For LaPdBi, the band gap is 0.05 eV.

For Na2La2Ti3O10, the band gap is around 3.5 eV.

Krypton exhibits a band gap of about 11.61 eV.

K2Sn2S8 is a semiconductor. Its band gap is about 2.16 eV.